What is the band gap of SrGe3? It has none, as it is a metal.

What is the band gap of Cd12Ge17B8O58? It is 4.27 eV.

The band gap is 2.5 eV in Ag2ZnGeS4, against 2.0 eV in K2Ag2GeSe4.